Some typical values of the band gap are 0 eV for GeIrTi, 0 eV for Ge₇Ir₃, 1.2 eV for IrSi₃As₃, 0 eV for Bi₂Ir₂O₇, 0.3 eV for Sr₂CeIrO₆ and 1.1 eV for IrP₂.